For Li0.95Zn0.05Ge1.95Ga0.05N3, E_g = 3.81 eV. Ga2Se0.3Te2.7 is characterized by a band gap of 1.15 eV.